PbGeTeO6 (P312, powder, trigonal layered, ordered Ge/Te octahedra) by measurement -> unit cell a = 5.09 Å, c = 5.45 Å
Cs2Bi8Se13 (P21/m) by measurement -> unit cell 30.7 Å³ per atom